AgY is metallic, so its band gap is 0 eV.

For Ag8GeTe6, the band gap is approximately 0.43 eV.

The accepted value for the band gap of AgH3C4IN is approximately 2.92 eV.

Ag3AuTe2 is a semiconductor whose band gap is around 0.58 eV.

AgBr exhibits a band gap of 2.6 eV.

The band gap of Ce(AgGe)2 is 0 eV, as it is metallic.

Ag has a band gap of 0 eV. It is a metal.

E_g(Ag2CO3) = 2.5 eV.

Ag2SnSe3 has a band gap of 0.81 eV.

Another example is AgIn5Te8 (alloy), with a band gap of 0.99 eV.